Band gap
- CoSn: 0 eV
- Sn4Ir: 0 eV
- SnSe0.7Te0.3: 0.64 eV
- Cu1.85Zn0.66Cd0.44SnS4.1: 1.41 eV